Measured properties

| compound | unit cell, experimental |
|---|---|
| Cu2H3C4SN2Cl (P-1, 298 K) | 12.3 Å³ per atom |
| TlUF6 (C2/m, powder, 295 K) | c = 5.78 Å |
| S (Fddd, powder, orthorhombic alpha, 100 K) | a = 10.38 Å, b = 12.73 Å, c = 24.43 Å |
| U0.7Lu0.3O2 (Fm-3m) | a = 5.37 Å |
| AsS2NF10 (Pbca) | a = 9.84 Å, b = 12.11 Å, c = 14.91 Å, 15.9 Å³ per atom |
| PrMgSn (Pnma, polycrystal, 295 K) | a = 7.69 Å, b = 4.62 Å, c = 9.06 Å |
| K2ZnGeO4 (Pca21, powder) | a = 11.13 Å, b = 5.54 Å, c = 15.83 Å |
| MnGa2Co (Fm-3m) | a = 5.84 Å, 12.5 Å³ per atom |
| TbCo2Zn20 (Fd-3m, powder, cubic CeCr2Al20 type, 10 K) | a = 14.04 Å |
| TbCo2Ge2 (I4/mmm, powder) | a = 3.97 Å, c = 10.08 Å |
| Mn5C2 (C2/c, 298 K) | 9.7 Å³ per atom |
| K2PdCl4 (P4/mmm) | a = 7.08 Å, c = 4.11 Å |
| CaTiGeO5 (P21/c, 293 K) | b = 8.88 Å |
| Yb2PdGe6 (Cmce) | c = 21.83 Å |
| B10H13CSN (P21/c) | 10.5 Å³ per atom |
| NH4HS2O7 (P21/c) | a = 7.29 Å, b = 10.8 Å, c = 8.43 Å |
| NaCSN (Pnma) | a = 13.38 Å, b = 4.09 Å, c = 5.66 Å, 19.4 Å³ per atom |
| La3CoGaS7 (P63, powder) | c = 6.01 Å |
| Ho2Mn2O7 (Fd-3m) | a = 9.91 Å |
| BaH4C4O6 (P212121, 293 K) | a = 8.18 Å, b = 8.39 Å, c = 9.04 Å, 10.3 Å³ per atom |
| HoAu3Al7 (R-3c, 295 K) | a = 8.01 Å |
| H8SN2O6 (P21/c, 293 K) | 8.5 Å³ per atom |
| ScGe (Cmcm, powder) | a = 4.01 Å, b = 10.06 Å, c = 3.76 Å |
| AgH5C4N2 (P21/c, 150 K) | 10.4 Å³ per atom |